With a bandgap of around 1.42 eV, CsCuZrS3 is a semiconductor.

How wide is the bandgap in Li2CoSnS4? It's 2.42 eV.

With a bandgap of 1.96 eV, HfS2 is a semiconductor.

Y6Ge2.5S14 is known to have a bandgap of approximately 1.71 eV.

Consider HgTlS2, which has a bandgap of 1.28 eV.

Take the bandgap of GeS to be 1.65 eV.